| Compound | Energy gap (eV) |
|---|---|
| LuRh₄B₄ | 0 |
| YB₂Ru₃ | 0 |
| B₆Th | 0 |
| TaB | 0 |
| BN (hexagonal) | 5.96 |
| VB₂ | 0 |